Ba3In2O5Cu2S1.5Se0.5 (E_g = 1.65 eV) is a semiconductor. Another example is Bi₂InNbO₇, with a bandgap of 2.7 eV. The bandgap in In₃As₂P amounts to around 0.7 eV. In₃Ir is a metal, with no bandgap.